Values from experiment

formula & method & unit cell \\
\hline
PbSO3 (P21/m) & experiment & 14.77 Å³ per atom \\
C20H26N2O4 (P-1, 295 K) & experiment & a = 7.125 Å, b = 11.14 Å, c = 12.927 Å \\
MgH4C5N2O5 (P21, 293 K) & experiment & 10.06 Å³ per atom \\
FeNi (Fm-3m) & experiment & a = 3.575 Å \\
K3Bi(AsSe2)6 (P-3) & experiment & a = 9.748 Å, c = 7.652 Å \\
Yb4Rh7Ge6 (Im-3m) & experiment & a = 8.253 Å \\
YbBi2ClO4 (P4/mmm) & experiment & a = 3.827 Å, c = 8.856 Å \\
TlNiCl3 (P63/mmc, powder) & experiment & a = 6.863 Å, c = 5.881 Å \\
C23H22N3O (P-1, 100 K) & experiment & 9.35 Å³ per atom \\
Y2Mn2O7 (Fd-3m, powder) & experiment & a = 9.896 Å \\
AuO2F6 (P-1) & experiment & 13.27 Å³ per atom \\
ZrPtSi (Pnma) & experiment & a = 6.597 Å, b = 3.902 Å, c = 7.539 Å \\
MgZn(SiN2)2 (Pna21, 293 K) & experiment & a = 5.263 Å, b = 6.367 Å, c = 5.008 Å \\
LiCrP2O7 (P21, 295 K) & experiment & 11.33 Å³ per atom \\
LaAg0.5In0.5 (Pm-3m) & experiment & a = 3.872 Å \\
RbCuZrS3 (Cmcm, 293 K) & experiment & a = 3.76 Å \\
Ti5O9 (P1) & experiment & 10.55 Å³ per atom \\
AgC6N5H4 (P-1, 298 K) & experiment & 11.02 Å³ per atom \\
FeSb2 (Pnnm) & experiment & a = 5.833 Å, b = 6.538 Å, c = 3.197 Å, 20.32 Å³ per atom \\
TlCl (Fm-3m, film) & experiment & a = 6.3 Å \\
CuFe2S3 (Pnma, 293 K) & experiment & a = 6.231 Å, b = 11.117 Å, c = 6.467 Å \\
Zn0.8166Fe0.1834S (P63mc) & experiment & a = 3.832 Å \\
NaCl (Fm-3m, 293 K) & experiment & a = 5.604 Å, 21.99 Å³ per atom \\
PrH3C3O6 (R3m, 296 K) & experiment & a = 10.634 Å, c = 4.081 Å, 10.25 Å³ per atom \\
EuTl2Pd (Cmcm) & experiment & a = 4.474 Å, b = 10.795 Å, c = 8.132 Å, 24.55 Å³ per atom \\
EuCuSb (P63/mmc) & experiment & c = 8.532 Å \\
Na2Fe2S2O (I4/mmm, powder) & experiment & a = 4.042 Å, c = 14.073 Å \\
La3Pr(CoP)8 (I4/mmm, 295 K) & experiment & a = 3.822 Å, c = 10.891 Å \\
Mg0.5Co0.5FeBO4 (Pnma, 296 K) & experiment & c = 9.39 Å \\
HfS3 (P21/m, powder, monoclinic, TiS3/ZrS3-type) & experiment & c = 8.991 Å \\
K2AgI3 (Pnma) & experiment & a = 9.98 Å, b = 4.74 Å, c = 19.52 Å, 38.47 Å³ per atom \\
Y2MnCoO6 (P21/c, powder, 300 K) & experiment & a = 5.223 Å, b = 5.571 Å \\